What is the band gap of titanium monosilicide (TiSi)? It has none, as it is a metal. Li2PbSiS4 is known to have a band gap of 2.51 eV. Trichromium silicide has a band gap of 0 eV. It is a metal. SiHO0.14 possesses a band gap of about 2.47 eV.